| Crystal | Eg (eV) |
|---|---|
| PrNi5 | 0 |
| ScNiSb | 0.38 |
| FeNi2Se4 | 0 |
| Ni3Th7 | 0 |